Values from experiment

By experiment, one obtains for LiLa2MoO6 (P21/c, 295 K) a unit cell of 12.54 Å³ per atom. Measurements on ZnSb2Cl2O3 (Pnma, 298 K) yield a unit cell of a = 17.124 Å, b = 5.56 Å, c = 6.482 Å, 19.29 Å³ per atom. By experiment, one obtains for HoTe3 (Cmcm, 300 K) a unit cell of a = 4.286 Å, b = 25.304 Å, c = 4.288 Å, 29.07 Å³ per atom. By experiment, one obtains for C10H2CuF12O4 (P-1, 100 K) a unit cell of a = 5.428 Å, b = 5.849 Å. Measurements on Gd0.8Y0.2PtMg (P-62m) yield a unit cell of a = 7.357 Å, c = 4.083 Å. Measurements on ZrPbS3 (Pnma) yield a unit cell of a = 9.013 Å, b = 3.766 Å, c = 13.924 Å, 23.63 Å³ per atom. Measurements on Ba2ZnWO6 (Fm-3m) yield a unit cell of a = 8.118 Å, 13.37 Å³ per atom. Measurements on Pu5Ru3 (I4/mcm) yield a unit cell of a = 10.745 Å, c = 5.719 Å, 20.63 Å³ per atom. By experiment, one obtains for RbB(CN)4 (I41/a) a unit cell of c = 14.82 Å. Measurements on KCuC2 (P42/mmc) yield a unit cell of a = 4.91 Å, c = 7.608 Å, 22.92 Å³ per atom. By experiment, one obtains for ZnSiN2 (Pna21, powder) a unit cell of a = 5.246 Å, b = 6.28 Å, c = 5.022 Å. By experiment, one obtains for SrTiO3 (Pm-3m) a unit cell of a = 3.905 Å, 11.91 Å³ per atom. Measurements on LuOs2 (P63/mmc, powder, hexagonal Laves C14, MgZn2-type, 300 K) yield a unit cell of a = 5.257 Å, c = 8.661 Å. Measurements on Ga2SeS (P63/mmc) yield a unit cell of c = 15.719 Å. By experiment, one obtains for PrMnSi (P4/nmm) a unit cell of c = 7.307 Å. Measurements on S2N (P42nm) yield a unit cell of a = 11.25 Å, c = 3.836 Å. Measurements on YAgGa (Imma) yield a unit cell of a = 4.537 Å, b = 7.059 Å, c = 7.816 Å. Measurements on Ba0.25Sr1.75ZnWO6 (I4/m) yield a unit cell of a = 5.61 Å, c = 7.951 Å. Measurements on NaCaSiHO4 (P21) yield a unit cell of 11.62 Å³ per atom. By experiment, one obtains for Mn5Si0.8P0.2B2 (I4/mcm, 295 K) a unit cell of a = 5.599 Å, c = 10.449 Å. By experiment, one obtains for Zn3P4H20C4N2O12 (C2/c, 296 K) a unit cell of 10.97 Å³ per atom. Measurements on VO2 (P21/c, 300 K) yield a unit cell of a = 5.759 Å, b = 4.531 Å, c = 5.391 Å. By experiment, one obtains for Ni50Mn35In15 (Pm-3m, cubic B2 (CsCl type) austenite, Mn/In disordered, 300 K) a unit cell of a = 3.02 Å. By experiment, one obtains for CuHgSe2O6 (P21/c, 293 K) a unit cell of 14.51 Å³ per atom.